K3Sm(AsS4)2 has a forbidden gap of 2.2 eV. CuSSe is metallic, so its forbidden gap is 0 eV. The valence and conduction bands of CdAlInS4 are separated by approximately 3.2 eV. Li2ZnSnS4 is characterized by a forbidden gap of 2.87 eV.